[measured] USeO (P4/nmm): unit cell = a = 3.9 Å, c = 6.98 Å, 17.7 Å³ per atom
[measured] TiHfInC (P63/mmc): unit cell = a = 3.22 Å
[measured] Y3Si2Cl5O6 (C2/m): unit cell = 19.2 Å³ per atom
[measured] TbCuSeO (P4/nmm): unit cell = a = 3.91 Å, c = 8.72 Å
[measured] LiFePO4 (Pnma, olivine, Pnma setting, 300 K): unit cell = a = 10.33 Å, b = 6.01 Å, c = 4.69 Å
[measured] H8C5N6O (P21/c, 123 K): unit cell = 10.1 Å³ per atom
[measured] Lu2Te5O13 (P-1): unit cell = 14.9 Å³ per atom
[measured] ScPtGe (Pnma, powder): unit cell = b = 4.21 Å